Experimental results

composition, source, unit cell
BaErFeCuO5 (P4mm), measured, "a = 3.869 Å, c = 7.649 Å"
"Sm2.7Gd0.3S4 (I-43d, 295 K)", measured, a = 8.532 Å
Mn0.5Al0.5Ni3 (Pm-3m), measured, a = 3.579 Å
"C5H5ClN (C2/c, 90 K)", measured, 10.36 Å³ per atom
"Pb0.996S0.966I0.038 (Fm-3m, film)", measured, a = 5.938 Å
Co3Pt (Pm-3m), measured, a = 3.664 Å
KNaCuSi4O10 (P-1), measured, 13.42 Å³ per atom
"FeH (P63/mmc, polycrystal, 90 K)", measured, "a = 2.679 Å, c = 8.77 Å"
Dy9.92IrCd3.08 (P63/mmc), measured, c = 9.746 Å
"ZnO (P63mc, film)", measured, "a = 3.253 Å, c = 5.208 Å"
NdMnSi (P4/nmm), measured, c = 7.284 Å
"Mn3Cu0.5Ge0.5N0.86 (Pm-3m, 10 K)", measured, a = 3.906 Å
Be12V (I4/mmm), measured, c = 4.194 Å
FeWClO4 (P4/nmm), measured, "a = 6.677 Å, c = 5.27 Å"
Cs3Sb2I9 (P-3m1), measured, "a = 8.46 Å, c = 10.398 Å, 46.04 Å³ per atom"
BaCa2Si3O9 (P-1), measured, 13.19 Å³ per atom